Table 4. Band-gap energy of some solids
Material	Eg (eV)
Na₂Ga₂GeS₆	3.29
LaPt₂Ge₂	0
germanium arsenide (GeAs)	0.8
EuCdGeSe₄	2.25